With a band gap of 4.16 eV, LiGe2N3 is a wide-gap material. The conduction band of LiNiO2 lies approximately 0.4 eV above its valence band. For Li2HgSnSe4, the band gap is about 1.93 eV. The valence and conduction bands of LiMgP0.83V0.17O4 are separated by 3.9 eV. The band gap of LiPd2Ge is 0 eV, as it is metallic. Li2EuGeS4 is a semiconductor. Its band gap is 2.54 eV. For Li3AlP2, E_g = 2.75 eV. What is the band gap of Li2Pt3B? It has none, as it is a metal. With a band gap of 2.43 eV, LiMgP is a semiconductor. Li2ZnGeSe4 is a semiconductor. Its band gap is around 2.5 eV.